ZnCr₂Se₄
Gap: 1.28 eV

Tl₂SiSe₃
Gap: 2.1 eV

CuGaS1.5Se0.5
Gap: 2.29 eV

SnS1.25Se0.75
Gap: 1.71 eV